Values from experiment

Researchers measured Al0.758In0.242N (P63mc, film, in the basal plane, 300 K) and found that its electronic permittivity is 4.67.
Researchers measured LiIO3 (P63, in the basal plane) and found that its electronic permittivity is 3.61.
Researchers measured Ga2O3 (C2/m, monoclinic beta, along b, 300 K) and found that its electronic permittivity is 3.6.
Researchers measured SiO2 (P41212, along c) and found that its electronic permittivity is 2.2.
When EuCd2P2 (P-3m1, trigonal layered P-3m1, 30 K) is measured, the electronic permittivity is 12.
When LiCl (Fm-3m) is measured, the electronic permittivity is 2.68.
When CdCr2S4 (Fd-3m, 295 K) is measured, the electronic permittivity is 6.9.
Researchers measured TiO2 (I41/amd, in the basal plane) and found that its electronic permittivity is 5.82.
When SiO2 (P41212, along c) is measured, the electronic permittivity is 2.202.
When LaSrGaO4 (I4/mmm, tetragonal K2NiF4 type, along c, 10 K) is measured, the electronic permittivity is 4.05.
When CaCO3 (R-3c, along c) is measured, the electronic permittivity is 2.17.
Researchers measured Li2O (Fm-3m) and found that its electronic permittivity is 2.68.
Researchers measured Al0.41In0.05Ga0.54N (P63mc, in the basal plane) and found that its electronic permittivity is 4.85.
When AgCl (Fm-3m) is measured, the electronic permittivity is 4.
When YF3 (Pnma, along a, 295 K) is measured, the electronic permittivity is 2.289.
Researchers measured GaSb (F-43m) and found that its electronic permittivity is 14.44.
When Fe2Mo3O8 (P63mc, hexagonal polar, in the basal plane, 5 K) is measured, the electronic permittivity is 7.6.
Researchers measured Al0.826In0.174N (P63mc, film, in the basal plane, 300 K) and found that its electronic permittivity is 4.61.
Researchers measured Ba2Mg2Fe12O22 (R-3m, Y-type hexaferrite, in the basal plane, 10 K) and found that its electronic permittivity is 4.52.
When Y2SiO5 (C2/c, greatest principal value) is measured, the electronic permittivity is 3.16.
When InSe (R3m, layered, along c) is measured, the electronic permittivity is 7.
When MnWO4 (P2/c, monoclinic wolframite-type, along a, 10 K) is measured, the electronic permittivity is 5.59.
When CrN (Fm-3m, film, 300 K) is measured, the electronic permittivity is 15.
When CdO (Fm-3m) is measured, the electronic permittivity is 5.4.
Researchers measured MnWO4 (P2/c, monoclinic wolframite-type, along c, 10 K) and found that its electronic permittivity is 6.25.
When Mg2Sn (Fm-3m) is measured, the electronic permittivity is 16.4.
Researchers measured Bi2Se3 (R-3m, in the basal plane) and found that its electronic permittivity is 25.6.
When Y2SiO5 (C2/c, least principal value) is measured, the electronic permittivity is 3.11.
Researchers measured ZnCu2SnS4 (I-4) and found that its electronic permittivity is 7.2.
When NdGaO3 (Pnma, along c, 295 K) is measured, the electronic permittivity is 4.41.
When NdGaO3 (Pnma, along a) is measured, the electronic permittivity is 4.04.
Researchers measured Cu2ZnSnSe4 (I-4) and found that its electronic permittivity is 8.07.